Measured properties

H4C5O3 (P21/c, 120 K) | measured | unit cell 9.97 Å³ per atom
Tl3V5O14 (P31m, 296 K) | measured | unit cell a = 8.74 Å, c = 5.085 Å, 15.29 Å³ per atom
C23H12OS2 (C2, 292 K) | measured | unit cell 10.74 Å³ per atom
BH5C5BrNO2 (P21/c, 120 K) | measured | unit cell 11.58 Å³ per atom
Ni0.587Pt0.413 (Fm-3m) | measured | unit cell a = 3.72 Å
YbZn2Sb2 (P-3m1) | measured | unit cell a = 4.442 Å
CsSnI3 (Pnma, 300 K) | measured | unit cell a = 10.35 Å, b = 4.763 Å, c = 17.684 Å
Nb0.909B2 (P6/mmm, 295 K) | measured | unit cell a = 3.108 Å, c = 3.296 Å
Ag3TeIO4 (P21/c) | measured | unit cell 17.17 Å³ per atom
FeB4 (Pnnm, orthorhombic Pnnm) | measured | unit cell a = 4.579 Å, b = 5.298 Å, c = 2.999 Å
K2BaMnV2O8 (P-3m1, 293 K) | measured | unit cell a = 5.734 Å, c = 7.386 Å, 15.02 Å³ per atom
RbTaF6 (R-3, powder) | measured | unit cell a = 7.663 Å
MgAlPO5 (P21/c) | measured | unit cell a = 7.111 Å, b = 10.362 Å, c = 5.455 Å
KC6O9N8H3 (P-1, 293 K) | measured | unit cell 11.84 Å³ per atom
Ca3TaGa3Si2O14 (P321, 293 K) | measured | unit cell a = 8.108 Å, c = 4.985 Å, 12.34 Å³ per atom
Mn0.3Fe0.7Al2O4 (Fd-3m, 295 K) | measured | unit cell a = 8.15 Å
CsCeP2S6 (P21/c, 298 K) | measured | unit cell 26.08 Å³ per atom
Dy5Pt2In4 (Pbam, polycrystal, 295 K) | measured | unit cell a = 18.055 Å, b = 7.989 Å, c = 3.627 Å
Li2MgTl (Fm-3m) | measured | unit cell a = 6.796 Å
In3GeTe4 (Fm-3m) | measured | unit cell a = 6.06 Å
Mn2O3 (P-1, powder, triclinic distorted quadruple perovskite (F-1 setting), 5 K) | measured | unit cell a = 14.65 Å, b = 14.63 Å
UOs2Si2 (I4/mmm) | measured | unit cell a = 4.121 Å
Ir0.71Re0.29 (P63/mmc) | measured | unit cell a = 2.735 Å, c = 4.38 Å
Li2U(MoO5)2 (P-1) | measured | unit cell a = 5.346 Å, b = 5.83 Å, c = 8.265 Å
CaIn2Cu (Cmcm) | measured | unit cell a = 4.442 Å, b = 10.68 Å, c = 7.449 Å, 22.09 Å³ per atom
C6H8Cl2N2Pt (P2/c, 296 K) | measured | unit cell a = 7.087 Å, b = 10.446 Å, c = 6.692 Å
LuMnO3 (P63cm) | measured | unit cell a = 6.046 Å, c = 11.407 Å, 12.04 Å³ per atom
Ce3Co4Sn13 (Pm-3n, 295 K) | measured | unit cell a = 9.593 Å
Au0.25Pd0.75Sb2 (Pa-3) | measured | unit cell a = 6.491 Å
CeAl3Au (I4mm, 295 K) | measured | unit cell c = 10.839 Å
Cs3YbS3O12 (R3c) | measured | unit cell a = 16.04 Å, c = 9.479 Å, 18.53 Å³ per atom
W5Si3 (I4/mcm) | measured | unit cell a = 9.6 Å, c = 4.972 Å